Values from experiment

## Mo (Im-3m, powder, 300 K): Zero-pressure volume V0 of the two-atom bcc cell of Mo, from a third-order Birch-Murnaghan fit to compression data up to 80 GPa at 300 K (fitted with K0 = 273 GPa and K0' = 3.6)
Lab-measured results
value: 31.22 A^3 per cell